Tl2GeSe3 ($E_g$ = 1.7 eV) is a semiconductor.

The conduction band of Sr2CdGe2OS6 lies 3.13 eV above its valence band.

Na2In2GeSe6 possesses an energy gap of 2.47 eV.

The energy gap of CaPd2Ge2 is 0 eV, as it is metallic.